Measured properties

| composition | unit cell, measured |
|---|---|
| C3H4O2 (P21, 150 K) | 8.5 Å³ per atom |
| C6H6PO5N (Fdd2, 295 K) | a = 19.95 Å, b = 28.53 Å, c = 5.3 Å, 9.9 Å³ per atom |
| In0.97476Sn0.02524 (I4/mmm, 78 K) | c = 4.97 Å |
| Te2Mo (P63/mmc, 100 K) | a = 3.52 Å, c = 13.91 Å |
| VClO (Pmmn) | a = 3.3 Å, b = 3.78 Å, c = 7.91 Å, 16.4 Å³ per atom |
| Hf2Al3Cu (Fd-3m, 298 K) | a = 7.34 Å |
| CuH16C4S2N4O6 (P21/c, 150 K) | 9.5 Å³ per atom |
| Te2O3F2 (P-1) | a = 5.15 Å, b = 6.26 Å, c = 6.89 Å |
| YbOs2Si2 (I4/mmm) | a = 4.12 Å, c = 9.62 Å |
| Mn2SiO4 (Pnma, polycrystal) | b = 6.26 Å |
| Al2O3 (C2/m, powder) | a = 11.86 Å, c = 5.63 Å |
| Li2C2O3N10H8 (P-1, 100 K) | 9.4 Å³ per atom |
| RbCuO (I4/m) | a = 9.56 Å, c = 5.81 Å, 22.1 Å³ per atom |
| Zr (P63/mmc) | a = 3.23 Å |
| NaSmSe2O7 (P21/c) | 13.8 Å³ per atom |
| Ag2CoScF7 (Imma, powder) | a = 7.5 Å, b = 10.64 Å, c = 7.79 Å |